E_g(lutetium orthovanadate (LuVO4)) = 3.8 eV. LuCo2 is metallic, so its energy gap is 0 eV. The energy gap of Lu2EuSe4 is 1.7 eV. Lutetium (Lu) has no energy gap: it is a metal.